| Crystal | Eg (eV) |
|---|---|
| La4Bi3 | 0 |
| Mg3Sb1.5Bi0.5 | 0.28 |